Q: What ordered moment has been measured for UPd2Si2 (I4/mmm, powder, for U, 4.2 K)?
A: 1.96 μB.

Q: What ordered moment has been measured for TiAu (Pmma, orthorhombic Pmma, for Ti)?
A: 0.15 μB.

Q: What ordered moment has been measured for KCrS2 (R-3m, by neutron scattering, for Cr)?
A: 3.04 μB.

Q: What ordered moment has been measured for CaMnBi2 (P4/nmm, for Mn, 50 K)?
A: 3.68 μB.

Task: give the experimental result for CeCoGe3 (I4mm, at 2 K, by neutron diffraction, on a single crystal, for Ce).
Answer: ordered moment 0.405 μB

Task: give the experimental result for Fe (Im-3m, film, 15 nm, bcc, for Fe, 300 K).
Answer: ordered moment 2.26 μB

Task: give the experimental result for CeSc0.88Sb (I4/mmm, for Ce, 2 K).
Answer: ordered moment 0.96 μB

Task: give the experimental result for EuO0.96 (Fm-3m, film, 11.7 nm, for Eu, 5 K).
Answer: ordered moment 7.07 μB

Q: What ordered moment has been measured for C3Cr2Er2 (C2/m, combined from two coexisting magnetic phases, at 1.7 K, by neutron diffraction, on a powder, for Er)?
A: 8.12 μB.

Q: What ordered moment has been measured for Eu0.95Fe4Sb12 (Im-3, for Eu, 4.9 K)?
A: 7.2 μB.

Q: What ordered moment has been measured for Gd(CuSi)2 (I4/mmm, give or take 0.4, at 2 K, for Gd)?
A: 7.2 μB.

Task: give the experimental result for Co2Mn0.6Ti0.4Ge (Fm-3m, for Mn, 110 K).
Answer: ordered moment 3.64 μB